Experimental results

- Cu3BiS3 (P212121, at 298 K, by electromotive force measurements): formation enthalpy (experimental) -210 kJ/mol
- NaI(OF)2 (Cmcm, 298 K): formation enthalpy (experimental) -848.7 kJ/mol
- NaSn (I41/acd, at 298 K): formation enthalpy (experimental) -45.9 kJ/mol
- Zn2Te3O8 (C2/c, powder, 298.15 K): formation enthalpy (experimental) -1722 kJ/mol
- InAgTe2 (I-42d, powder, 298 K): formation enthalpy (experimental) -115.1 kJ/mol
- AgCO2 (P21/c): formation enthalpy (experimental) -337 kJ/mol
- NH4ClO4 (Pnma, at 298 K, by solution calorimetry): formation enthalpy (experimental) -296 kJ/mol
- BaCrO4 (Pnma): formation enthalpy (experimental) -1446 kJ/mol
- Al3Pt5 (Pbam): formation enthalpy (experimental) -704 kJ/mol
- CeSiO4 (I41/amd, powder, 298 K): formation enthalpy (experimental) -1972 kJ/mol
- CuAl2O4 (Fd-3m, powder): formation enthalpy (experimental) -1824 kJ/mol
- BN (P63mc, powder, 298.15 K): formation enthalpy (experimental) -263.2 kJ/mol
- NpO2 (Fm-3m, 298 K): formation enthalpy (experimental) -1070 kJ/mol
- V3Si (Pm-3n, powder, 298.15 K): formation enthalpy (experimental) -163.3 kJ/mol
- ZnFe2O4 (Fd-3m, 298 K): formation enthalpy (experimental) -1172 kJ/mol
- ThTi2O6 (C2/m, 298 K): formation enthalpy (experimental) -3097 kJ/mol